Measured properties

composition & method & unit cell \\
\hline
Li4ZrF8 (Pnma, 293 K) & experiment & a = 9.581 Å, b = 9.611 Å, c = 5.663 Å, 10.03 Å³ per atom \\
LiLa2NbO6 (P21/c, powder, 3.5 K) & experiment & a = 5.603 Å, b = 5.763 Å \\
MgH8Cl2O4 (P21/c, powder) & experiment & a = 5.9 Å, b = 7.271 Å, c = 8.42 Å \\
LiSn4Au3 (P63mc) & experiment & a = 4.483 Å, c = 20.557 Å, 22.36 Å³ per atom \\
LaFeO3 (Pnma, powder) & experiment & a = 5.564 Å, b = 7.852 Å, c = 5.554 Å \\
C26H16N3 (P-1, 295 K) & experiment & 10.63 Å³ per atom \\
GdRh3B (Pm-3m, powder, cubic perovskite, 13 K) & experiment & a = 4.166 Å \\
Zr3N4 (Pnma, powder) & experiment & c = 10.818 Å \\
Pb0.05Sn0.95S0.81 (Pnma, film) & experiment & a = 11.251 Å, b = 4.017 Å, c = 4.293 Å \\
Ca3InAs3 (Pnma, orthorhombic Ca3InP3 (Ca3AlAs3) type, Pnma setting, 200 K) & experiment & a = 12.296 Å, b = 4.255 Å, c = 13.735 Å \\
K7NbAs4 (Pmn21) & experiment & a = 10.192 Å, b = 9.162 Å, c = 8.306 Å, 32.32 Å³ per atom \\
C13H16Ru (P212121, 150 K) & experiment & a = 7.83 Å, b = 11.043 Å, c = 12.354 Å \\
BaCe2CoS5 (I4/mcm) & experiment & a = 7.883 Å, c = 13.599 Å, 23.47 Å³ per atom \\
BaZnSn (P63/mmc) & experiment & a = 4.699 Å, c = 9.843 Å, 31.37 Å³ per atom \\
ErCrO3 (Pnma) & experiment & a = 5.516 Å, b = 7.519 Å, c = 5.223 Å, 10.83 Å³ per atom \\
Mn2O3 (Pbca) & experiment & a = 9.412 Å, b = 9.418 Å, c = 9.423 Å, 10.44 Å³ per atom \\
CaCo1.84As2 (I4/mmm) & experiment & a = 3.99 Å, c = 10.297 Å \\
SrB4O7 (Pmn21) & experiment & a = 10.706 Å, b = 4.431 Å, c = 4.237 Å, 8.37 Å³ per atom \\
La3RuBr3 (I4132, 293 K) & experiment & a = 12.125 Å, 31.83 Å³ per atom \\
C6H12O7N2Te (P-1, 120 K) & experiment & 9.31 Å³ per atom \\
Cu0.88Ga0.815Ge0.17S2 (I-42d) & experiment & a = 5.34 Å, c = 10.365 Å \\
SrPPt3 (P4/nmm, polycrystal) & experiment & a = 5.809 Å, c = 5.383 Å \\
Ti3GeC2 (P63/mmc, powder) & experiment & a = 3.09 Å, c = 17.764 Å \\
RbLiO (Pnma) & experiment & a = 6.568 Å, b = 3.518 Å, c = 8.888 Å, 17.11 Å³ per atom \\
H3CN2O (P21/c, 296 K) & experiment & 8.43 Å³ per atom \\
LiAlSi4O10 (P2/c) & experiment & 13.25 Å³ per atom \\
Li2SO4 (P21/c) & experiment & 11.70 Å³ per atom \\
Nb3Rh0.30Ir0.70 (Pm-3n) & experiment & a = 5.135 Å \\
EuFe1.9Co0.1As2 (I4/mmm, doped, tetragonal ThCr2Si2-type, 295 K) & experiment & a = 3.91 Å \\
YFe4P12 (Im-3, powder) & experiment & a = 7.789 Å \\
H4C6S2N3 (P-4, 100 K) & experiment & a = 15.547 Å, c = 5.958 Å, 12.00 Å³ per atom \\
C2H8N8O6 (P-1, 153 K) & experiment & a = 3.909 Å, b = 7.562 Å, c = 14.93 Å \\